Table 8. Bandgap of some solids
Material	$E_g$ (eV)
Na2SrSiS4	3.87
Na2In2GeSe6	2.47
NaK3Sn3Se8	2.2
Na2GeSe3	2.6
NaAl(MoO4)2	4.5
Na2Nb4O11	3.6